How wide is the bandgap in NaYbS2? It's about 2.7 eV. The bandgap is 2.3 eV in KInSnS4, against 1.08 eV in tin monosulfide. Elemental sulfur (S) is a semiconductor whose bandgap is 2.6 eV. Strontium monosulfide (SrS) is known to have a bandgap of 4.1 eV. CdAg2(PS3)2 is a semiconductor whose bandgap is around 2.49 eV. The bandgap of Ba2As2S4.8Se0.2 is 1.92 eV. Take the bandgap of Ir6In32S21 to be 1.48 eV. TlBiP2S6 has a 1.81 eV bandgap. Tl2Sn(AsS3)2 (E_g = 1.68 eV) is a semiconductor.